ScMo6S8 is metallic, so its energy gap is 0 eV.

Going from ScPdSb to scandium sesquisulfide, the energy gap rises from 0.23 eV to 2.8 eV.

ScV0.3P0.7O4 has an energy gap of around 3.94 eV.